Gap
- Ba2MnO2Ag1.86Se2: 1.18 eV
- Ag2BaSnSe4: 1.42 eV
- Ag3SI (β): 1.11 eV
- Cu0.2Ag0.8InTe2: 0.93 eV